The band-gap energy is 2.56 eV for Hg3S2Cl2, 0 eV for KHg2, 2.74 eV for TlHgCl3 and 3.27 eV for CdHgC4(SN)4.